LaC2
Gap: 0 eV

LaCrO3
Gap: 3.21 eV

LaO
Gap: 0 eV

LaGaO3
Gap: 4.4 eV

Al2La
Gap: 0 eV

LaY
Gap: 0 eV

LaPd2Ge2
Gap: 0 eV

La2CrO6
Gap: 2.39 eV

LaCd3P3
Gap: 0.73 eV

LaSO
Gap: 2.56 eV